The conduction band of KPb2C2O6F lies about 3.9 eV above its valence band.

RbCdCO3F possesses a band gap of 5.35 eV.

LaFS0.25Se0.75's band gap is 2.28 eV.

For BaSrInO3F, the band gap is approximately 4.08 eV.